- Mg (P63/mmc, at 300 K, by x-ray diffraction): pressure derivative of the bulk modulus (experimental) 4.05
- FeAs (Pnma, at room temperature, by x-ray diffraction under pressure, on a powder): pressure derivative of the bulk modulus (experimental) 5.7
- PtAs2 (Pa-3, by x-ray diffraction under pressure, on a powder): pressure derivative of the bulk modulus (experimental) 3.62
- Ru (P63/mmc, from a Vinet fit, at room temperature, by x-ray diffraction under pressure, on a few fine grains): pressure derivative of the bulk modulus (experimental) 4.4
- FeSb2 (Pnnm, give or take 1, by high-pressure x-ray diffraction, on a powder): pressure derivative of the bulk modulus (experimental) 5
- BiPO4 (P21/c, give or take 0.9, at room temperature, by x-ray diffraction under pressure, on a powder): pressure derivative of the bulk modulus (experimental) 5.7